The accepted value for the band gap of Lu₃NbO₇ is around 3.8 eV. What is the band gap of Y₂Mo₄O₁₅? It is 3.5 eV. For Ti0.995V0.005O2, $E_g$ = 3.21 eV. Another example is V₄O₇, with a band gap of 0.15 eV. Take the band gap of Ba2MnO2Ag1.86Se2 to be approximately 1.18 eV. $E_g$(Ba1.9Eu0.1MgSi2O7) = 6.89 eV. Sr₂FeGe₂S₆O is known to have a band gap of about 2.24 eV. $E_g$(SrAl₂O₄) = 6.5 eV. V₅O₉ is known to have a band gap of 0.2 eV. SrBi₂Nb₂O₉ is known to have a band gap of approximately 3.43 eV.